Experimental results

## Cu3SbSe4 (I-42m, a density-of-states mass, at 300 K, from the Seebeck and Hall coefficients, on a polycrystal)
Measured results
hole mass: 1.1 mₑ

## GaSb (F-43m, of the heavy holes)
Measured results
hole mass: 0.28 mₑ